MnGa4 is metallic, so its band gap is 0 eV.

The conduction band of Rb2MnP2Se6 lies 2.41 eV above its valence band.

The band gap of LaMnPO is about 1.0 eV.

Sm2Mn3Sb4S12 is a semiconductor whose band gap is around 1.5 eV.

The band gap of MnSb2Se4 is 0.31 eV.

The band gap of HoMnO3 is 1.35 eV.

Ti4MnBi2 is a metallic conductor, and has no band gap.

The valence and conduction bands of MnSe are separated by 2.5 eV.

Li2MnSn3S8 ($E_g$ = 1.28 eV) is a semiconductor.

Mn4Si7 is a semiconductor. Its band gap is around 0.6 eV.